Laboratory data

| composition | elastic constant C11 [GPa], lab-measured |
|---|---|
| Ru (P63/mmc, 295 K) | 564 |
| FeF2 (P42/mnm, 298 K) | 121.1 |
| Fe1.048Ni2.952 (Fm-3m) | 230.4 |
| Ti (P6/mmm, 300 K) | 178.9 |